What is the band gap of niobium(IV) telluride (NbTe2)? It has none, as it is a metal.

Rb7NbAs4 exhibits a band gap of about 1.8 eV.

Nb2B5 has a band gap of 0 eV. It is a metal.

Another example is CsLa2Ti2NbO10, with a band gap of about 3.85 eV.

The band gap of Pb3Nb2O8 is 2.72 eV.

Lithium triniobate (LiNb3O8) is a wide-gap material. Its band gap is 3.71 eV.